Band gap
- sodium antimonate (NaSbO3): 3.6 eV
- CaMnGe2O6: 3.44 eV
- Bi4B2O9: 3.02 eV
- thulium vanadate (TmVO4): 3.7 eV